What is the bandgap of Mn2CoGa? It has none, as it is a metal.

BaGa2GeS6 has a bandgap of 3.26 eV.